What is the forbidden gap of Ba₂GdSbO₆? It is around 4.46 eV. It takes approximately 2.31 eV to lift an electron across the forbidden gap of Ba₈Sn₄S₁₅. Ba₂InSbSe₅ ($E_g$ = 1.92 eV) is a semiconductor. Take the forbidden gap of Ba₃S(GeOS₃) to be 3.63 eV. BaF₂ is an insulator. Its forbidden gap is 10.59 eV. What is the forbidden gap of Ba₂Si₅N₈? It is about 4.43 eV.